| Crystal | Eg (eV) |
|---|---|
| La3AsS5Br2 | 2.83 |
| LaMnO3 | 1.1 |
| LaS3Y | 2.0 |
| LaOBr | 5.35 |
| KLaGeS4 | 3.4 |
| LaNi2 | 0 |
| LaPO4 | 8.7 |
| LaCuOTe | 2.31 |
| LaCoGe3 | 0 |
| LaIrSi | 0 |